VSi2 is a metal (E_g = 0 eV). YVO3 has a 1.7 eV band gap. For USi3, the band gap is zero. UIr3B2 is a metallic conductor, and has no band gap. What is the band gap of UN? It has none, as it is a metal. UNi2Ga is a metallic conductor, and has no band gap. UAs2 is a metal (E_g = 0 eV). UNi2In is a metal, with no band gap. For URhGe, the band gap is zero. CoU6 has no band gap: it is a metal.